With a band gap of around 1.5 eV, CuSbS2 is a semiconductor.

ScNiSb exhibits a band gap of 0.38 eV.

CeAuSb2 is a metal, with no band gap.

SbTa3 is metallic, so its band gap is 0 eV.

Na3Sb has a 1.1 eV band gap.

EuAuSb is a metallic conductor, and has no band gap.

The band gap of LaOs4Sb12 is 0 eV, as it is metallic.

What is the band gap of USb? It has none, as it is a metal.

Ca2GdSbO6 is characterized by a band gap of around 4.7 eV.

Al0.2Ga0.8Sb is a semiconductor whose band gap is 0.94 eV.